Table 4. Bandgap of some solids
Material	E_g (eV)
SnS1.2Se0.8	1.71
cobalt phosphosulfide (CoPS)	0.4